Table 1. Band gap of some solids
Material	E_g (eV)
K₂PdBr₄	1.82
Pd0.5Co0.5	0